Laboratory data

| compound | value [1e-12 Pa^-1], experimental |
|---|---|
| BaF2 (Fm-3m): Piezo-optic constant q44 in visible light: the change in inverse optical permittivity (1/n^2) along a [111] uniaxial stress minus that across it, per unit stress, tension positive. Positive means that tension along [111] lowers the index along the axis relative to the transverse one: n_par - n_perp = -(n^3/2) q44 stress | 1.06 |